The bandgap in Ir3Si5 amounts to about 1.2 eV. The valence and conduction bands of BaSiN2 are separated by 4.1 eV. Another example is Ca2Si, with a bandgap of 0.9 eV. CeRu2Si2 is a metal ($E_g$ = 0 eV). The accepted value for the bandgap of OsSi2 is 1.4 eV. The conduction band of Mg2Ge0.2Si0.8 lies 0.79 eV above its valence band.